Some typical values of the band-gap energy are 4.27 eV for LiIn(IO3)4, 1.47 eV for Tl2TeI6, 5.58 eV for BaBrI, 1.6 eV for Sn2SbS1.8Se0.2I3, 3.1 eV for cesium molybdenyl iodate and 1.71 eV for Cs2Sn2IBr5.